compound & method & band gap [eV] \\
\hline
CsCuPSe3 (P21/c, powder, diffuse reflectance, 295 K) & experiment & 2.44 \\
Cd0.9716Zn0.0284Te (F-43m, photoacoustic absorption edge, 300 K) & experiment & 1.53 \\
CsSnBr2Cl (Pm-3m, diffuse reflectance, 295 K) & experiment & 1.9 \\
NaGdS2 (R-3m, band edge in photoluminescence excitation) & experiment & 3.76 \\
CaAs3 (P-1, triclinic CaP3-family structure, magneto-infrared reflectivity) & experiment & 0.17 \\
(Al0.17Ga0.83)2O3 (C2/m, beta, monoclinic, optical transmission) & experiment & 4.98 \\
La3CuGeS7 (P63) & experiment & 2.57 \\
InTe (I4/mcm, surface, tetragonal TlSe-type, scanning tunnelling spectroscopy, 77 K) & experiment & 0.4 \\
Ge0.88Sn0.12S (Pnma, nanostructure, diffuse reflectance) & experiment & 1.48 \\
Ti0.993V0.007O2 (I41/amd, diffuse reflectance) & experiment & 3.18 \\
Hf0.983Mn0.017S2 (P-3m1, optical absorption edge, 295 K) & experiment & 2.05 \\
Cu0.645Ga0.615Ge0.38S2 (I-42d, diffuse reflectance, 295 K) & experiment & 2.28 \\
YVO3 (Pnma, orthorhombic perovskite, G-type spin and C-type orbital order, reflectivity with Kramers-Kronig analysis, 10 K) & experiment & 1.5 \\
Pb0.85Sr0.15S (Fm-3m, film) & experiment & 1.1 \\
Sb4Cl2O5 (P21/c, powder, UV-vis absorption edge) & experiment & 3.4 \\
Cd0.83Mg0.17Se (F-43m, band-edge photoluminescence peak, 77 K) & experiment & 2.11 \\